Some typical values of the band gap are 1.7 eV for RbHfCuS3, 7.4 eV for rubidium bromide, 4.9 eV for RbSc(SeO3)2, 10.3 eV for rubidium fluoride (RbF), 1.62 eV for RbTb2CuSe4 and 3.0 eV for Rb4GeP4S12.